Table 6. Band gap of some solids
Material	Eg (eV)
CsPbBr2.1Cl0.9	2.47
niobium(V) chloride (NbCl5)	2.7